TaFeSb is a semiconductor with a band gap of 0.53 eV. Triiron carbide (Fe3C) is a metallic conductor, and has no band gap.